compound & method & unit cell \\
\hline
YRh3B (Pm-3m, polycrystal) & experiment & a = 4.16 Å \\
C2HN2 (P21, 100 K) & experiment & 11.2 Å³ per atom \\
MnSb2H8S4N4 (C2/c, 293 K) & experiment & 13.4 Å³ per atom \\
Ca6Ag16N (Im-3m) & experiment & a = 9.78 Å, 20.4 Å³ per atom \\
Y(FeP3)4 (Im-3, polycrystal, 295 K) & experiment & a = 7.79 Å \\
Th2PNO (P-3m1) & experiment & a = 4.03 Å, c = 6.83 Å \\
Rb3TaO8 (I-42m, 293 K) & experiment & a = 7.06 Å \\
DyMnO3 (Pnma, orthorhombic distorted perovskite, Pnma setting) & experiment & a = 5.83 Å, b = 7.38 Å \\